Eg(Al0.66In1.34Se3) = 2.2 eV. CuAlBrCl3's gap is about 4.39 eV. What is the gap of CePd5Al2? It has none, as it is a metal. Al8Fe4Np is metallic, so its gap is 0 eV. How wide is the gap in lutetium aluminium garnet? It's 7.0 eV. Cerium trialuminide (CeAl3) has a gap of 0 eV. It is a metal.